Table 6. Bandgap of some solids
Material	Eg (eV)
Cu6GeWSe8	1.59
ScCuCa0.05O2	3.93